In the laboratory, Cd3As2 (I41/acd, by Landau-level spectroscopy, on a slab of a few single-crystal grains) shows a gap (negative if inverted) of -0.07 eV.